For CsAgPSe₃, the gap is 2.55 eV. The gap of AgGaTe₂ is approximately 1.32 eV. Ag₂SO₃ is a wide-gap material. Its gap is around 3.31 eV. Consider Cs₂TiAg₂S₄, which has a gap of 2.44 eV. For CuAgZnSnS₄, E_g = 1.4 eV. RbAgSe₄ is characterized by a gap of 1.58 eV. Ag₃PS₄ has a 2.43 eV gap. E_g(Li0.5Ag0.5GaSe2) = 2.2 eV. Ag₂MnSnS₄ exhibits a gap of 2.0 eV. How wide is the gap in AgGaS₂? It's around 2.7 eV.